Band gap
- BaZr0.92Fe0.08O3: 3.2 eV
- CrFeAs: 0 eV
- Sr2FeGe2S6O: 2.24 eV
- CaFeSeO (Pnma): 1.83 eV
- CaFe4Sb12: 0 eV
- bismuth iron chromium oxide (Bi2FeCrO6): 1.5 eV